Mn₅Si₃
Band gap: 0 eV

sodium manganese phosphate (NaMnPO₄)
Band gap: 5.18 eV

Mn₂Al₃
Band gap: 0 eV

manganese diboride (MnB₂)
Band gap: 0 eV

dimanganese phosphide (Mn₂P)
Band gap: 0 eV

KMnCuTe₂
Band gap: 0.95 eV